It takes approximately 0.12 eV to lift an electron across the gap of EuCu3Fe4O12. The valence and conduction bands of Cu2ZnSn0.3Ge0.7S4 are separated by 1.98 eV.